It takes approximately 2.04 eV to lift an electron across the bandgap of Ca2CuO2Cl2.

For Cs2NaVCl6, the bandgap is 2.64 eV.

How wide is the bandgap in CsPb2Cl5? It's about 4.27 eV.

AgCl possesses a bandgap of 3.2 eV.

Hg3S2Cl2 has a wider bandgap (2.56 eV) than Cd2P3Cl (1.87 eV).